| Compound | Energy gap (eV) |
|---|---|
| Mo0.8Rh0.2 | 0 |
| LaRh₅ | 0 |
| RhI₃ | 1.2 |
| NaRhO₂ | 1.8 |
| LaRh₃Si₂ | 0 |
| RhZr | 0 |
| Hf₂Rh | 0 |
| RhP₂ | 1.0 |
| RhBi₂ | 0 |
| Nb₃Rh | 0 |